GeZr3
Band-gap energy: 0 eV

GePdYb
Band-gap energy: 0 eV

Ag6Ge10P12
Band-gap energy: 0.76 eV

YbCu2Ge2
Band-gap energy: 0 eV

Co2Ge3Te3
Band-gap energy: 0.77 eV

Zn0.9Ge0.9Ga0.2N2
Band-gap energy: 3.05 eV